Ba2InO3F
Band-gap energy: 4.28 eV

barium orthoplumbate
Band-gap energy: 1.7 eV

Hg2Nb2O7
Band-gap energy: 1.8 eV

Bi2O2(OH)(NO3)
Band-gap energy: 3.24 eV

yttrium tantalate (YTaO4)
Band-gap energy: 5.1 eV

LuFe2O4
Band-gap energy: 0.5 eV